{"formula": "Ti0.456Mo0.536C0.008 (Im-3m)", "source": "experimental", "unit cell": "a = 3.172 Å"}
{"formula": "ZnH8C6N4Cl2 (P212121, 293 K)", "source": "experimental", "unit cell": "a = 7.978 Å, b = 11.379 Å, c = 12.087 Å, 13.06 Å³ per atom"}
{"formula": "ZrSSe (P-3m1)", "source": "experimental", "unit cell": "c = 6.02 Å"}
{"formula": "Zn4B6SO12 (I-43m, 300 K)", "source": "experimental", "unit cell": "a = 7.637 Å, 9.68 Å³ per atom"}